PrV2Al20
Bandgap: 0 eV

PrZnAsO
Bandgap: 1.9 eV

PrOs4P12
Bandgap: 0 eV

PrMo6S8
Bandgap: 0 eV

Pr3WO6Cl3
Bandgap: 3.34 eV

PrLuSe3
Bandgap: 1.56 eV